Some typical values of the band gap are 0 eV for Nb2Ru3, 0 eV for Ge13Lu3Ru4, 0 eV for ruthenium metal and 0.26 eV for ruthenium monosilicide.